Experimental results

[measured] Mn4Al11 (P-1, polycrystal, 673 K): Solid-solubility limit of Zn in Mn4Al11 at 400 °C: the most Zn that the phase dissolves, as a percentage of all its atoms (saturated phase about Al70Mn26Zn4; microprobe error about 2 at%): value = 4 at% Zn